When Na3VF6 (P21/c) is measured, the unit cell is a = 5.51 Å, b = 5.72 Å.

Researchers measured NbRh8 (Fm-3m) and found that its unit cell is a = 3.83 Å.

When K2NaAlH6 (Fm-3m, powder, cubic elpasolite) is measured, the unit cell is a = 8.12 Å.

When InAs (F-43m, powder, 300 K) is measured, the unit cell is a = 6.06 Å.

When SrMn2Sb2 (P-3m1, powder, trigonal CaAl2Si2-type, hexagonal setting, 300 K) is measured, the unit cell is a = 4.59 Å, c = 7.75 Å.

When KLiTe (P4/nmm, powder) is measured, the unit cell is c = 7.72 Å.

Researchers measured NdAlO3 (R-3c) and found that its unit cell is a = 5.34 Å, c = 13 Å, 10.7 Å³ per atom.

When H8C5IN3 (P21/c, 100 K) is measured, the unit cell is 11.4 Å³ per atom.

When BeCl2 (I41/acd) is measured, the unit cell is a = 10.6 Å, c = 18.04 Å, 21.1 Å³ per atom.

Researchers measured Sr2Zn2As3 (C2/m) and found that its unit cell is a = 16.21 Å, b = 4.28 Å, c = 11.96 Å.

When SrLiGaN2 (C2/m) is measured, the unit cell is 13.0 Å³ per atom.

Researchers measured EuGe3Pt (I4mm, powder) and found that its unit cell is a = 4.48 Å, c = 10.12 Å.